Table 9. Band gap of some solids
Material	$E_g$ (eV)
LaPt3P	0
NaTePO5	3.83